The bandgap in CuGa3Se5 amounts to around 1.82 eV.

Cu4SnS4 ($E_g$ = 0.92 eV) is a semiconductor.

Cu0.2Ag0.8InTe2's bandgap is 0.93 eV.

Cu2Ga2.4ZnS5.6 is characterized by a bandgap of 2.3 eV.

How wide is the bandgap in RbCuTeS3? It's 1.95 eV.

CuGaS0.5Se1.5 is a semiconductor. Its bandgap is 1.87 eV.

For Cu3N, $E_g$ = 1.75 eV.

The conduction band of Ca3Cu2O4Cl2 lies 1.4 eV above its valence band.

CuInGeSe4 is characterized by a bandgap of approximately 1.26 eV.

It takes 2.0 eV to lift an electron across the bandgap of CuLa3GeSe7.